The bandgap is 0 eV for OV3Zr3, 4.9 eV for BaZr0.999Bi0.001O3, 2.1 eV for ZrS3 and 1.28 eV for Ba3Zr2S7.